Ni0.3333TiS2
Band gap: 0 eV

Sn0.97Ni0.03O2
Band gap: 3.76 eV

NpBe13
Band gap: 0 eV

NpPt3
Band gap: 0 eV

NpOs2
Band gap: 0 eV

BiO2
Band gap: 2.0 eV